Laboratory data

compound, source, value [nm]
"NaMgF3 (Pnma, 80 K): Wavelength of the optical absorption band assigned to the F centre (a fluorine vacancy holding one electron; the two fluorine sites not distinguished) in NaMgF3, created by prolonged X-irradiation at 80 K", measured, 290